Some typical values of the band gap are 1.3 eV for manganese monotelluride, 0 eV for Ca5MnPb3, 0 eV for manganese bismuth, 1.59 eV for copper manganese tin sulfide (Cu2MnSnS4), 2.17 eV for Li2MnO3 and 0 eV for dimanganese phosphide (Mn2P).